Another example is thallium monoselenide, with a bandgap of 0.74 eV. The bandgap in HfS1.6Se0.4 amounts to 1.73 eV. ZnSc2S2.8Se1.2 possesses a bandgap of about 1.83 eV. Tin(II) selenide is a semiconductor. Its bandgap is 0.9 eV.